Dithorium tricarbide (Th2C3) is a metal (E_g = 0 eV).

What is the forbidden gap of Ca5C60? It has none, as it is a metal.

GdRh3C has a forbidden gap of 0 eV. It is a metal.

Yttrium platinum borocarbide is a metal, with no forbidden gap.

Take the forbidden gap of C (diamond) to be 5.47 eV.

Rubidium graphite is metallic, so its forbidden gap is 0 eV.

Scandium monocarbide is metallic, so its forbidden gap is 0 eV.

C22H14 (P-1) possesses a forbidden gap of approximately 1.78 eV.

SrC6 has a forbidden gap of 0 eV. It is a metal.

E_g(C30H38N2O2S2) = 2.52 eV.